The band gap of K2ZnTe2 (3.0 eV) is narrower than that of K2ZnS2 (3.9 eV). With a band gap of 2.51 eV, K6CdTe4 is a semiconductor. K2ZnSn2Se6 is a semiconductor with a band gap of 1.71 eV. What is the band gap of YIr2Si2? It has none, as it is a metal. With a band gap of 1.9 eV, ZrIrSb is a semiconductor.